CsInSnS4's band gap is 2.92 eV. For InAs0.66P0.34, the band gap is 0.7 eV. The conduction band of In2O3(ZnO)3 lies approximately 2.6 eV above its valence band. The valence and conduction bands of CuIn5Se8 are separated by around 1.32 eV. Ga1.2In0.8O3 is a wide-gap material with a band gap of 3.82 eV. AgInGeSe4 possesses a band gap of 1.58 eV.